| Crystal | Band gap (eV) |
|---|---|
| IGZO (InGaZnO4) | 3.5 |
| Cu0.8Ag0.2In5S8 | 1.34 |
| CsInTe2 | 2.16 |
| InAs0.81P0.19 | 0.56 |